| Crystal | $E_g$ (eV) |
|---|---|
| Ag3CuS2 | 1.05 |
| AgTlTe2 | 0.6 |
| Ag2CdSiS4 | 2.56 |
| AgHgPS4 | 2.63 |
| Rb2AgPS4 | 2.6 |
| AgCd2GaSe4 | 1.7 |
| silver(I) telluride | 0.06 |
| silver metagermanate (Ag2GeO3) | 1.8 |
| Ag3SI (β) | 1.11 |
| silver thiophosphate | 2.43 |